Caesium triiodide (CsI3) ($E_g$ = 1.79 eV) is a semiconductor. Going from Cs2Au2Br6 to cesium titanium bromide, the forbidden gap rises from 1.6 eV to 1.8 eV. CsSnCl0.3Br2.7 and Cs2SnBr4.25Cl1.75 have forbidden gaps of 1.87 and 3.33 eV, respectively. With a forbidden gap of 1.55 eV, CsCe2CuSe4 is a semiconductor.